Vanadium(III) iodide (VI3) has a 0.7 eV band gap. Bismuth sulfoiodide (BiSI) is a semiconductor. Its band gap is approximately 1.63 eV. It takes 4.75 eV to lift an electron across the band gap of zinc diiodide (ZnI2). The valence and conduction bands of LiIn(IO3)4 are separated by 4.27 eV. Hg3S2I2's band gap is about 2.25 eV. Another example is gallium iodate, with a band gap of approximately 3.94 eV. Mercury(I) iodide is a semiconductor. Its band gap is 2.37 eV. The accepted value for the band gap of C8H22N2OBi2I8 is 1.91 eV. Potassium iodide has a band gap of 6.2 eV. Rubidium iodide (RbI) is known to have a band gap of 6.1 eV.